Bandgap
- diiron trioxide (Fe2O3): 2.2 eV
- UFe4P12: 0.05 eV
- Fe3Si5Y2: 0 eV
- iron monoboride (FeB): 0 eV
- FeGa5U: 0 eV
- iron ditelluride: 0.92 eV
- ZnFe4CoO8: 1.31 eV
- Fe3Th7: 0 eV
- FeZnMo3O8: 1.2 eV
- BaFe2Al9: 0 eV